What is the bandgap of BGGSe? It is approximately 2.22 eV.

Cu2GeS1.2Se1.8 is characterized by a bandgap of around 1.26 eV.

How wide is the bandgap in Sr1.3Pb0.7GeSe4? It's about 1.65 eV.

Tl4GeSe4 is known to have a bandgap of 1.6 eV.